CuCr2Se4
Band gap: 0 eV

Cr
Band gap: 0 eV

CrSBr
Band gap: 1.5 eV

PrCrO3
Band gap: 3.2 eV